Measured properties

compound, source, unit cell
LuB4 (P4/mbm), experimental, "a = 7.036 Å, c = 3.974 Å"
BaCl2 (Pnma), experimental, "a = 7.865 Å, b = 4.731 Å, c = 9.421 Å"
Tb4Te3N2 (Pnna), experimental, "a = 7.271 Å, b = 11.644 Å, c = 11.009 Å"
"AsS (C2/c, 298 K)", experimental, "a = 9.956 Å, b = 9.308 Å, c = 8.869 Å"
"C10H8Br2Fe (P21, 100 K)", experimental, "a = 6.229 Å, b = 10.024 Å, c = 7.835 Å"
Tl2CdSnTe4 (I-42m), experimental, a = 8.425 Å
Ni3P (I-4), experimental, "a = 8.95 Å, c = 4.385 Å, 10.98 Å³ per atom"
"NiAg2H24C6I4N6 (P6322, 293 K)", experimental, "a = 8.997 Å, c = 14.437 Å, 11.77 Å³ per atom"
Na2C2O4 (P21/c), experimental, b = 5.243 Å
"Ni (Fm-3m, powder, face-centred cubic, 300 K)", experimental, a = 3.523 Å
YbSb2O4Cl (P4212), experimental, a = 7.667 Å
"H5C3N3O2 (Pbca, 293 K)", experimental, "a = 6.492 Å, b = 14.84 Å, c = 9.891 Å, 9.16 Å³ per atom"
"CSNO2F3 (P21/c, 163 K)", experimental, 14.24 Å³ per atom
"C6H9O2N3 (P21/c, 293 K)", experimental, 9.33 Å³ per atom
"C22H18O2 (P-1, 100 K)", experimental, "a = 8.128 Å, b = 9.465 Å, c = 10.758 Å"
LiMn1.5Ti0.5O4 (Fd-3m), experimental, a = 8.304 Å
"Rb3InSi5H2O14 (Cc, 298 K)", experimental, 14.25 Å³ per atom
"SrSi2 (P4332, polycrystal)", experimental, a = 6.534 Å
Ir0.051Pt0.949 (Fm-3m), experimental, a = 3.923 Å
"VO(PO3)2 (C2/c, alpha, monoclinic C2/c, 300 K)", experimental, "a = 15.14 Å, b = 4.195 Å, c = 9.573 Å"
"Cu8Ge5C4S16N8 (P42/mmc, 273 K)", experimental, "a = 11.552 Å, c = 17.6 Å, 28.64 Å³ per atom"
BaAl2Si2O8 (P21/c), experimental, 14.31 Å³ per atom
"C4H3O4Br (P-1, 299 K)", experimental, 12.33 Å³ per atom
Na2KSb (Fm-3m), experimental, a = 7.724 Å
"BaZrS3 (Pnma, 296 K)", experimental, "a = 7.076 Å, b = 9.991 Å, c = 7.027 Å"
"Er5Pt2In4 (Pbam, polycrystal, 295 K)", experimental, "a = 7.952 Å, b = 17.945 Å"
"CuP2H8CN2O5 (C2/c, 293 K)", experimental, 10.03 Å³ per atom
"SrTiO3 (Pm-3m, powder)", experimental, a = 3.907 Å
MnInCu2 (Fm-3m), experimental, "a = 6.217 Å, 15.02 Å³ per atom"
Nd3InN (Pm-3m), experimental, "a = 4.98 Å, 24.70 Å³ per atom"
DyAgGe (P-62m), experimental, "a = 7.106 Å, c = 4.196 Å, 20.39 Å³ per atom"
"CdC5O2N3H6Cl3 (C2/c, 150 K)", experimental, 13.59 Å³ per atom